Eg(BaGe2) = 1.0 eV.

Another example is Ge8Sb2Te11, with a band gap of approximately 0.58 eV.

KSmGeSe4 has a wider band gap (2.2 eV) than Cu2CdGeS1.6Se2.4 (1.61 eV).